Band gap
- ZnSc2Se4: 1.35 eV
- Na2MnGe2Se6: 1.93 eV
- In1.2Ga0.8HgSe4: 1.79 eV
- TlGaSnSe4: 1.95 eV
- K2Ag2SnSe4: 1.8 eV
- antimony selenoiodide (SbSeI): 1.7 eV